Bandgap
- LaFe4Sb12: 0 eV
- Bi2Fe4O9: 2.1 eV
- Fe2B2O5: 3.6 eV
- KFeS2: 0.35 eV